Consider Bi4ClI3O4, which has a band gap of 1.81 eV.

What is the band gap of AgIO3? It is 3.4 eV.

$E_g$(SbSeI) = 1.7 eV.

The conduction band of AgBiI4 lies around 1.72 eV above its valence band.

BiSI is a semiconductor whose band gap is 1.63 eV.

The conduction band of C24H66N6O3Bi3I17 lies 1.59 eV above its valence band.